Measured properties

Researchers measured GeS (Pnma, nanostructure, layered orthorhombic, photoluminescence, 300 K) and found that its smallest direct gap is 1.66 eV.

Researchers measured FeSi2 (Cmce, beta-FeSi2, photoconductivity, 80 K) and found that its smallest direct gap is 0.89 eV.

When SnSe2 (P-3m1, optical measurement) is measured, the smallest direct gap is 1.62 eV.

When Cs2AgBiBr2.06I3.94 (Fm-3m, optical absorption) is measured, the smallest direct gap is 2.16 eV.

When TlInS2 (C2/c, monoclinic layered, optical measurements, 300 K) is measured, the smallest direct gap is 2.28 eV.

Researchers measured C (Fd-3m, extrapolated to 0 K, by spectroscopic ellipsometry, on type IIa diamond, or 7.14 eV by another analysis of the spectra) and found that its smallest direct gap is 7.06 eV.

When PbO (P4/nmm, optical absorption (van den Broek 1967), 300 K) is measured, the smallest direct gap is 2.84 eV.

When SnS (Pnma, orthorhombic layered Pmcn, polarised photoluminescence, 300 K) is measured, the smallest direct gap is 1.29 eV.

When SnSe (Pnma, film, orthorhombic Pnma, UV-VIS-NIR absorption) is measured, the smallest direct gap is 1.17 eV.

Researchers measured Cd0.96Cu0.04O (Fm-3m, film, optical absorption) and found that its smallest direct gap is 1.9 eV.

When GaTe (P63/mmc, film, optical transmission) is measured, the smallest direct gap is 1.45 eV.

When Ge0.03Sn0.97S (Pnma, nanostructure, diffuse reflectance) is measured, the smallest direct gap is 1.25 eV.

Researchers measured InBr (Cmcm, polarised reflection, 2 K) and found that its smallest direct gap is 2.33 eV.

Researchers measured Sb2Se3 (Pnma, film, photothermal deflection spectroscopy) and found that its smallest direct gap is 1.2 eV.

When GeS0.73Se0.27 (Pnma, optical absorption) is measured, the smallest direct gap is 1.57 eV.

Researchers measured BiSI (Pnma, nanostructure, optical absorption) and found that its smallest direct gap is 1.6 eV.